Some typical values of the forbidden gap are 1.31 eV for ZnFe4CoO8, 7.8 eV for magnesium monoxide, 0.6 eV for vanadium sesquioxide, 3.0 eV for molybdenum(VI) oxide, 1.7 eV for AgRhO2 and 6.18 eV for CH4N2O.